Yb2C3 (I-43d) | lab-measured | unit cell a = 8.072 Å